What is the bandgap of barium manganese arsenide (BaMn₂As₂)? It is 0.86 eV.

What is the bandgap of Mn₂Ga? It has none, as it is a metal.

Manganese thiogallate's bandgap is 3.47 eV.

Mg0.457Mn0.543SiN2 exhibits a bandgap of about 3.6 eV.